LaRu₂Si₂ is metallic, so its band gap is 0 eV.

KLaGeS₄ is a wide-gap material with a band gap of 3.4 eV.

LaRu₄As₁₂ is a metallic conductor, and has no band gap.

LaI₃'s band gap is 3.3 eV.